Going from CuGa0.25In0.75Se2 to BiGaTeO6, the band gap rises from 1.13 eV to 3.49 eV.

The band gap in cadmium thiogallate amounts to 3.44 eV.

The band gap in Al0.2Ga0.8Sb amounts to about 0.94 eV.

Ga0.917In0.083As0.079Sb0.921 is known to have a band gap of 0.62 eV.

Cadmium gallate (CdGa2O4) has a band gap of 3.5 eV.